With a band gap of approximately 1.81 eV, Cs2Sn0.25Ti0.75Br6 is a semiconductor.

The band gap of CsSnIBr2 (1.65 eV) is narrower than that of CsCu2Br3 (3.89 eV).

With a band gap of around 1.64 eV, Cs2AgSbBr6 is a semiconductor.